Reported measurements

compound	unit cell (measured)
RbHgF3 (Pm-3m)	a = 4.47 Å, 17.86 Å³ per atom